Measured properties

compound	unit cell (measured)
Mg3Sb2 (P-3m1)	a = 4.573 Å, c = 7.229 Å, 26.18 Å³ per atom
CaV2P2O9 (Pnma)	a = 14.192 Å, b = 6.424 Å, c = 7.317 Å, 11.91 Å³ per atom
CdSbS2Br (C2/m, 293.15 K)	c = 9.661 Å
CdHgAsBr (Pmma)	a = 8.791 Å, b = 4.701 Å, c = 9.779 Å
Pr2Zn3Ge6 (Cmcm, 293 K)	a = 5.938 Å, b = 24.708 Å, c = 5.936 Å, 19.79 Å³ per atom
KBe2BO3F2 (R32)	a = 4.427 Å, c = 18.744 Å, 11.78 Å³ per atom
C4H4NO (P-1, 90 K)	9.07 Å³ per atom
C7H4N (P21/c, 296 K)	10.44 Å³ per atom
Li5SbO5 (C2/m, powder)	a = 9.724 Å, b = 3.984 Å, c = 5.792 Å
Cu2GeS0.6Se2.4 (Imm2)	c = 5.441 Å
Ni2ScSbO6 (R3, powder, 20 K)	a = 5.163 Å, c = 14.008 Å
YbCdCu4 (F-43m)	a = 7.131 Å, 15.11 Å³ per atom
Mn4Nb2O9 (P-3c1, powder, 295 K)	a = 5.324 Å, c = 14.322 Å
V3Pt (Pm-3n, powder)	a = 4.817 Å
BiF5 (I4/m)	a = 6.581 Å, c = 4.229 Å, 15.26 Å³ per atom
KMn2P2HO9 (P21/m)	12.00 Å³ per atom